Laboratory data

Experiments find that Mo3P (I-42m, 173 K) has a unit cell of a = 9.79 Å, c = 4.82 Å, 14.5 Å³ per atom.
Experiments find that SrIn6Cu7 (Pnnm) has a unit cell of a = 12.62 Å, b = 12.62 Å, c = 12.71 Å, 18.1 Å³ per atom.
Experiment gives CuH4I2O8 (P21/c) a unit cell of 11.7 Å³ per atom.
Experiments find that AlPd5I2 (I4/mmm) has a unit cell of a = 4.05 Å, c = 19.56 Å, 20.1 Å³ per atom.
Experiments find that B2S2O9 (C2) has a unit cell of a = 7.76 Å, b = 4.17 Å, c = 8.61 Å.
Experiment gives RbCO2N5 (Cc, 100 K) a unit cell of 14.8 Å³ per atom.
Experiment gives La2TiO5 (Pnma, 293 K) a unit cell of a = 11.01 Å, b = 3.94 Å, c = 11.4 Å, 15.5 Å³ per atom.
Experiment gives UB2Ru3 (P-3) a unit cell of a = 10.95 Å, c = 5.94 Å, 12.8 Å³ per atom.
Experiments find that KIO4 (I41/a) has a unit cell of a = 5.76 Å, c = 12.65 Å, 17.5 Å³ per atom.
Experiments find that ScH8N3F6 (P21/c) has a unit cell of 11.2 Å³ per atom.
Experiments find that YFe6Ge6 (Cmcm, 295 K) has a unit cell of a = 8.12 Å, b = 17.67 Å, c = 5.12 Å.
Experiments find that FeH2O2 (Cmcm) has a unit cell of a = 3.07 Å, b = 12.53 Å, c = 3.88 Å, 7.5 Å³ per atom.
Experiment gives Zn0.99Rh0.01O (P63mc, nanostructure) a unit cell of a = 3.25 Å.
Experiments find that HoNi4Ga (P6/mmm) has a unit cell of a = 4.93 Å, c = 4.04 Å.
Experiments find that Er(FeGe)2 (I4/mmm) has a unit cell of a = 3.93 Å, c = 10.42 Å.
Experiments find that Eu2AgSi3 (Fddd) has a unit cell of a = 8.42 Å, c = 17.86 Å.